Table 8. Band gap of some solids
Material	E_g (eV)
BaZr0.999Bi0.001O3	4.9
AgNb0.35Ta0.65O3	3.0
ZnFe₂O₄	1.9
V₅O₉	0.2
Sr₂Sb₂S₃O₂	2.44
Gd₂O₃	5.3